Reported measurements

compound	value (lab-measured) [muB per Ti atom]
Co (P63/mmc, 0 K): Slope of the mean saturation moment per atom with Ti atomic fraction c in Co(1-c)Ti(c), dμ/dc at 0 K; equals the change in total moment for each Ti atom that replaces a Co atom (negative means Ti lowers the moment)	-6.2